Table 3. Band gap of some solids
Material	Eg (eV)
ytterbium dirhodium disilicide	0
CsYbZnS3	2.61